TaON (P21/c) has a 2.4 eV band gap. PtCoO₂ is a metal, with no band gap. For Nb₅OPt₃, the band gap is zero. The band gap of NaBrO₃ is about 4.85 eV. WO₃ possesses a band gap of 2.7 eV. LaTa₃O₉ is characterized by a band gap of around 3.87 eV.